Measured properties

[measured] C6H3N5 (P21/c, 100 K): unit cell = 11.39 Å³ per atom
[measured] Sc3OsC4 (Immm, powder): unit cell = a = 3.328 Å, b = 4.48 Å, c = 12.359 Å
[measured] C7H5FO2S (P-1, 100 K): unit cell = 11.00 Å³ per atom
[measured] Cr4AgBiO14 (I4): unit cell = a = 8.494 Å, c = 8.131 Å, 14.67 Å³ per atom
[measured] H13C6N3O4 (P-1, 100 K): unit cell = 8.24 Å³ per atom
[measured] Al2AgCl5O (Pbca): unit cell = a = 11.24 Å, b = 12.278 Å, c = 12.955 Å, 24.83 Å³ per atom
[measured] Fe2NiO4 (Fd-3m): unit cell = a = 8.339 Å
[measured] Ta2Si0.714C (P63/mmc): unit cell = a = 3.195 Å, c = 12.371 Å
[measured] Hg2Os2O7 (Fd-3m, powder, cubic pyrochlore, 300 K): unit cell = a = 10.249 Å
[measured] VCu2HO5 (Pnma): unit cell = a = 14.925 Å, b = 6.061 Å, c = 8.546 Å, 10.74 Å³ per atom
[measured] P2Pb3O8 (C2/c, 298 K): unit cell = 13.94 Å³ per atom
[measured] BaMnF4 (Cmc21): unit cell = b = 15.1 Å